Reported measurements

## Tl(FeSe)2 (I4/mmm): Net saturation moment per Fe atom (from bulk magnetisation; not the local moment) in TlCu1.84Fe0.16Se2, where Cu replaces 92% of the Fe
Lab-measured results
value: 1.5 muB per Fe